Laboratory data

CdS (P63mc): Volume compressibility -(1/V)dV/dP of wurtzite CdS over 0 to 23 kbar at room temperature; positive means the volume shrinks with pressure (18.3e-4 per kbar, or 1.83% per GPa) | lab-measured | value 18.3 1e-4 /kbar